SnO2 (P42/mnm, film) by measurement -> unit cell a = 4.747 Å, c = 3.189 Å
C6H4O5N3Cl (P21/c, 293 K) by measurement -> unit cell 12.00 Å³ per atom
DyAgZnAs2 (P-3m1) by measurement -> unit cell a = 4.211 Å, c = 6.805 Å
GdPb3 (Pm-3m, powder) by measurement -> unit cell a = 4.826 Å